Mo8P5 has a bandgap of 0 eV. It is a metal.

CaMo6S8 is a metal (Eg = 0 eV).

What is the bandgap of pentamolybdenum trisilicide (Mo5Si3)? It has none, as it is a metal.

Consider Fe2Mo3O8, which has a bandgap of about 1.0 eV.

The bandgap of La2MoO6 is around 3.65 eV.

Li2CuMo2O8 has a 1.54 eV bandgap.

Bi2MoO6 is characterized by a bandgap of 2.7 eV.

TbMo6Se8 is a metal (Eg = 0 eV).

For Bi2Mo0.94W0.06O6, the bandgap is around 2.56 eV.

Mo6S6Br2 is a metal (Eg = 0 eV).